## CoC8O12N6H12 (C2/c, 296 K)
Experimental results
unit cell: 9.67 Å³ per atom

## TaGaCo2 (Fm-3m)
Experimental results
unit cell: a = 5.923 Å, 12.99 Å³ per atom

## Ca3SnO (Pm-3m, ceramic, cubic antiperovskite, 300 K)
Experimental results
unit cell: a = 4.824 Å

## Cr3GaN (Pm-3m, powder)
Experimental results
unit cell: a = 3.88 Å

## LaFe4P12 (Im-3, powder)
Experimental results
unit cell: a = 7.832 Å

## C7H11CdCl2N2O (P-1, 293 K)
Experimental results
unit cell: 11.87 Å³ per atom

## Ca3Nb4O12F2 (P4332)
Experimental results
unit cell: a = 10.451 Å, 13.59 Å³ per atom

## DySb2O4Cl (P4212)
Experimental results
unit cell: a = 7.762 Å

## Cu6BiSe6 (Pnma)
Experimental results
unit cell: a = 9.556 Å, b = 4.034 Å, c = 27.056 Å, 20.06 Å³ per atom

## C15BrCl6 (P-1, 100 K)
Experimental results
unit cell: 16.64 Å³ per atom

## BMo2 (I4/mcm)
Experimental results
unit cell: a = 5.543 Å, c = 4.735 Å

## CeMo2Si2C (P4/mmm, tetragonal CeCr2Si2C-type)
Experimental results
unit cell: a = 4.213 Å, c = 5.376 Å

## C9H5BrNO2 (P21/c, 298 K)
Experimental results
unit cell: 11.17 Å³ per atom

## BH5CSN2 (Pnma)
Experimental results
unit cell: a = 9.25 Å, b = 6.781 Å, c = 7.152 Å, 11.22 Å³ per atom

## PrMnO3 (Pnma, 295 K)
Experimental results
unit cell: a = 5.822 Å

## K2In2As3 (P21/c)
Experimental results
unit cell: 28.71 Å³ per atom

## CaZn2Sb2 (P-3m1, trigonal CaAl2Si2 type, 173 K)
Experimental results
unit cell: a = 4.434 Å, c = 7.449 Å

## La3InNiS7 (P63, 173 K)
Experimental results
unit cell: a = 10.147 Å, c = 6.283 Å

## TaFe(PbO3)2 (Pm-3m)
Experimental results
unit cell: a = 4.007 Å

## Mg3Sb2 (P-3m1, powder, trigonal A-type rare earth oxide structure)
Experimental results
unit cell: a = 4.56 Å, c = 7.229 Å

## EuClF (P4/nmm)
Experimental results
unit cell: a = 4.118 Å, c = 6.972 Å

## AsH7C4S2O2 (Fdd2, 122 K)
Experimental results
unit cell: a = 12.634 Å, b = 33.36 Å, c = 6.547 Å, 10.78 Å³ per atom

## SrScCuS3 (Cmcm, KZrCuS3 type, orthorhombic, Cmcm setting)
Experimental results
unit cell: a = 3.832 Å, b = 12.85 Å, c = 9.715 Å

## Ti0.98Gd0.02O2 (I41/amd, nanostructure)
Experimental results
unit cell: a = 3.795 Å, c = 9.478 Å

## H8C3N2O (Fdd2, 180 K)
Experimental results
unit cell: a = 11.384 Å, b = 19.629 Å, c = 4.561 Å, 9.10 Å³ per atom

## ScInCuNi (Fm-3m)
Experimental results
unit cell: a = 6.3 Å

## C7H6N4Zn (C2/c, 298 K)
Experimental results
unit cell: 12.12 Å³ per atom

## CuBiTeO (P4/nmm, polycrystal)
Experimental results
unit cell: a = 4.035 Å, c = 9.516 Å

## SrNiSi3 (I4mm, powder)
Experimental results
unit cell: c = 9.791 Å

## MgP2H10O10 (P-1, 223 K)
Experimental results
unit cell: 9.35 Å³ per atom

## FeSb2O4 (P42/mbc)
Experimental results
unit cell: a = 8.59 Å, c = 5.913 Å, 15.58 Å³ per atom

## Zn2P2O7 (C2/c, powder)
Experimental results
unit cell: b = 8.273 Å